WS2
Band gap: 1.35 eV

NaBiMo1.5W0.5O8
Band gap: 3.13 eV

W5Si3
Band gap: 0 eV

WO3
Band gap: 2.7 eV

Ba1.25Sr0.75ZnWO6
Band gap: 3.34 eV

NaLa(WO4)2
Band gap: 4.07 eV

Ag2WO4
Band gap: 3.21 eV

WSe2
Band gap: 1.2 eV

Ba2CaWO6
Band gap: 3.6 eV

CsTaWO6
Band gap: 3.5 eV